Consider Li4GeS4, which has a band gap of about 4.13 eV. The accepted value for the band gap of Li2CoSnS4 is about 2.42 eV. Li2IrO3 ($E_g$ = 0.34 eV) is a narrow-gap material. Li2BaSnSe4 exhibits a band gap of 2.18 eV.